| Material | $E_g$ (eV) |
|---|---|
| BiOBr0.375I0.625 | 1.76 |
| InOOH | 3.7 |
| Ag₂BiO₃ | 1.25 |
| Lu₃NbO₇ | 3.8 |